VS4
Energy gap: 1.0 eV

CdEr2S4
Energy gap: 1.8 eV

Hf3Fe(CuS4)2
Energy gap: 0.22 eV

C22H22N2O2S2
Energy gap: 2.73 eV

Nb3S4
Energy gap: 0 eV

InTlSnS4
Energy gap: 1.8 eV

Na2Zn2S3
Energy gap: 3.6 eV

Cu2PbGeS4
Energy gap: 1.55 eV

Li2CdSiS4
Energy gap: 3.76 eV

Y6Si2.5S14
Energy gap: 2.4 eV